Some typical values of the band gap are 3.9 eV for Zn(IO₃)₂ and 1.74 eV for Cd₂P₃I.